Zn0.11Cd0.89Se is a semiconductor with a forbidden gap of around 1.82 eV.

CsCdCeSe3 is known to have a forbidden gap of around 2.4 eV.

Take the forbidden gap of Hg0.8Cd0.2Te to be 0.17 eV.

For Cd0.95Mn0.05Te, the forbidden gap is 1.66 eV.